Distrontium divanadate is characterized by a band gap of 2.97 eV.

The accepted value for the band gap of Sr2InSbO6 is about 4.2 eV.

The band gap is 3.9 eV in La3NbO7, against 1.8 eV in CuBi(WO4)2.

Ba3GeO and BaIn2O4 have band gaps of 0.58 and 2.8 eV, respectively.

Going from LaOBiS2 to Er2Ti2S2O5, the band gap rises from 1.0 eV to 1.94 eV.

How wide is the band gap in KTiAsO5? It's 3.29 eV.

Zn2Mo3O8 exhibits a band gap of 1.9 eV.